Mn2Ga2S5 is a semiconductor. Its gap is 1.58 eV. For Ga2Sn2S5, E_g = 2.14 eV. InGaS3 has a gap of approximately 2.73 eV. PbGa4S7 (E_g = 3.08 eV) is a wide-gap material.